compound & method & heat capacity [J/(mol K)] \\
\hline
CH4N2O (P-421m, 298.15 K) & experiment & 92.8 \\
HfCl4 (P2/c, 298.15 K) & experiment & 120 \\
CsF (Fm-3m, 298.15 K) & experiment & 51.1 \\
EuCu2As2 (I4/mmm, 295 K) & experiment & 124 \\
CdS (P63mc, 300 K) & experiment & 47.38 \\
KAlO2 (Pbca, 298.15 K) & experiment & 76.16 \\
Mn2SiO4 (Pnma, olivine, 298 K) & experiment & 128.7 \\
Cs2SO4 (Pnma, 298.15 K) & experiment & 134.9 \\